HfS0.8Se1.2
Band gap: 1.54 eV

TaCuS₃
Band gap: 1.24 eV

As₄S₄
Band gap: 2.5 eV

InTlSnS₄
Band gap: 1.8 eV

PbGa₂S₄
Band gap: 2.38 eV

Cu₃AsS₃
Band gap: 1.0 eV